| Material | $E_g$ (eV) |
|---|---|
| RbSnAsS₅ | 2.07 |
| lanthanum fluoride sulfide (LaSF) | 2.8 |